Ba2SnS5 is a semiconductor with a band gap of around 2.38 eV. Cu2GeS1.2Se1.8 possesses a band gap of approximately 1.26 eV. Na2ZnSn2S6 is a semiconductor. Its band gap is about 2.71 eV. The valence and conduction bands of RbCuZrS3 are separated by approximately 1.44 eV.